| Compound | $E_g$ (eV) |
|---|---|
| Zn0.76Ga0.24N0.24O0.76 | 2.83 |
| C₂₈H₂₀F₄N₆ | 0.81 |
| Li₃CaMnN₃ | 1.19 |
| AlN | 6.2 |